The accepted value for the band gap of SmHfO2N is 2.85 eV.

HfNi2Sn is a metal, with no band gap.

NdHfO2N's band gap is 3.4 eV.

HfSe3 is a semiconductor. Its band gap is approximately 1.02 eV.

The accepted value for the band gap of Nd2Hf2O7 is around 5.0 eV.

What is the band gap of HfRuP? It has none, as it is a metal.